composition, source, value [cm-1/kbar]
"SiO2 (P42/mnm, powder, 295 K): Initial pressure slope of the frequency of stishovite's highest Eu infrared mode (836 cm-1 at 1 atm), from a quadratic fit up to 360 kbar; positive means it stiffens under compression", experimental, 0.28
"SiO2 (P42/mnm): Initial pressure slope of the frequency of stishovite's A1g Raman mode (754 cm-1 at 1 atm), from a quadratic fit up to 410 kbar; positive means it stiffens under compression", experimental, 0.311